| Crystal | Eg (eV) |
|---|---|
| ErPd₂Sn | 0 |
| CePd₂Al₃ | 0 |
| Po | 0 |
| Lu0.5Pr0.5VO4 | 3.21 |